compound & method & band topology \\
\hline
PtSe2 (P-3m1, with type-II Dirac points 1.48 eV below the Fermi level, at about 20 K, by angle-resolved photoemission, on a single crystal) & experiment & touching \\